SrNi2P2
Forbidden gap: 0 eV

Li2SrTa2O7
Forbidden gap: 3.9 eV

SrC6
Forbidden gap: 0 eV

Sr2ZnMoO6
Forbidden gap: 2.7 eV

SrLaCuS3
Forbidden gap: 1.86 eV

Bi3Sr
Forbidden gap: 0 eV